Bandgap
- GaN: 3.4 eV
- Ga2.5As1.5Se1.5: 1.6 eV
- ZrNi2Ga: 0 eV
- GaF3: 9.8 eV
- RbGaGeS4: 3.26 eV
- Li0.5Zn0.5Ge1.5Ga0.5N3: 3.27 eV